The accepted value for the bandgap of copper tantalum selenide (Cu3TaSe4) is about 2.35 eV.

Ag2BaSiSe4 is a semiconductor. Its bandgap is about 1.83 eV.

Cs4HgSe4HO0.5 is a semiconductor with a bandgap of about 1.7 eV.

It takes 1.8 eV to lift an electron across the bandgap of K2Ag2SnSe4.

Bismuth(III) selenide is a narrow-gap material with a bandgap of 0.27 eV.

TaAgSe2O7 has a bandgap of approximately 3.55 eV.